CH6BF4N3 is an insulator. Its bandgap is 6.42 eV.

The conduction band of C14H10 lies 3.9 eV above its valence band.

With a bandgap of 4.4 eV, Hg(CNO)2 is a wide-gap material.

The bandgap of C14H8S2 is 3.25 eV.